Some typical values of the forbidden gap are 0 eV for CeCoGe₂, 0 eV for CeCo₁₂B₆, 2.0 eV for Ce₂S₃ and 0 eV for CeFe₂Ge₂.